Table 7. Band gap of some solids
Material	E_g (eV)
LaNbO₄	4.35
Y4O4Se2.83	1.28